CsGdS2 (P63/mmc, 293 K) by measurement -> unit cell a = 4.115 Å, c = 16.014 Å, 29.35 Å³ per atom
Os0.65Ir0.35 (P63/mmc) by measurement -> unit cell a = 2.736 Å, c = 4.342 Å
Ti3O5 (C2/c) by measurement -> unit cell a = 10.115 Å, b = 5.074 Å, c = 7.182 Å
ScAl2 (Fd-3m, powder) by measurement -> unit cell a = 7.58 Å
Rb2FeCuC6N6 (Fm-3m) by measurement -> unit cell a = 9.98 Å, 15.53 Å³ per atom
HfSiTe (P4/nmm) by measurement -> unit cell a = 3.67 Å, c = 9.73 Å, 21.84 Å³ per atom
Cu2ZnSnS4 (I-4, powder) by measurement -> unit cell a = 5.436 Å, c = 10.835 Å
LaPr3(CoP)8 (I4/mmm, 300 K) by measurement -> unit cell a = 3.901 Å, c = 9.892 Å
BaLiF3 (Pm-3m, powder) by measurement -> unit cell a = 3.996 Å
Cs2LiFeC6N6 (Fm-3m) by measurement -> unit cell a = 10.571 Å, 18.46 Å³ per atom
Fe2.84Al0.04O4 (Fd-3m) by measurement -> unit cell a = 8.384 Å
Ba2YReO6 (Fm-3m) by measurement -> unit cell a = 8.372 Å
NaPb (I41/acd) by measurement -> unit cell a = 10.58 Å, c = 17.746 Å, 31.04 Å³ per atom
Sn2P2O7 (P-1, 293 K) by measurement -> unit cell 15.19 Å³ per atom
TlPb2Cl5 (P21/c) by measurement -> unit cell 27.68 Å³ per atom
Ba2MnV2HO9 (P21/m, 293 K) by measurement -> unit cell 13.60 Å³ per atom
SrSn0.95Fe0.05O3 (Pnma) by measurement -> unit cell a = 5.701 Å, b = 8.063 Å, c = 5.702 Å
Mg (P63/mmc, hcp) by measurement -> unit cell c = 5.213 Å
LuPd (Pm-3m) by measurement -> unit cell a = 3.415 Å, 19.91 Å³ per atom
Bi2TeI (C2/m, monoclinic layered) by measurement -> unit cell a = 7.586 Å, b = 4.38 Å, c = 17.741 Å
Pr3RuCl3 (Pnma, 293 K) by measurement -> unit cell a = 14.323 Å, b = 4.004 Å, c = 12.576 Å, 25.76 Å³ per atom
K2O (Fm-3m) by measurement -> unit cell a = 6.436 Å, 22.22 Å³ per atom
Mn2InSbO6 (R3) by measurement -> unit cell a = 5.38 Å, c = 14.21 Å
Ba2TiGe2O8 (Cmm2) by measurement -> unit cell a = 12.292 Å, b = 12.31 Å, c = 5.366 Å, 15.61 Å³ per atom
NiPSSe2 (C2/m) by measurement -> unit cell c = 6.841 Å
Li2MnO3 (C2/m) by measurement -> unit cell a = 4.937 Å, b = 8.532 Å, c = 5.03 Å
Li2NiSn3S8 (Fd-3m, spinel, Ni/Sn disordered on octahedral site, 300.15 K) by measurement -> unit cell a = 10.475 Å
YbO (Fm-3m, powder) by measurement -> unit cell a = 4.877 Å
CaV3O7 (Pnma, 112 K) by measurement -> unit cell a = 10.409 Å, b = 10.372 Å, c = 5.288 Å, 12.98 Å³ per atom
Ca3La3B5O15 (P63mc) by measurement -> unit cell a = 10.51 Å, c = 6.419 Å, 11.81 Å³ per atom
CaV2CuO7 (P2/c) by measurement -> unit cell 13.67 Å³ per atom
BaAsH3O5 (Pbca) by measurement -> unit cell a = 7.752 Å, b = 8.759 Å, c = 14.668 Å, 12.45 Å³ per atom